RhV₃ has no bandgap: it is a metal.

LaRhSi₂ is a metal (E_g = 0 eV).

TiRh has a bandgap of 0 eV. It is a metal.

URhSi is a metal (E_g = 0 eV).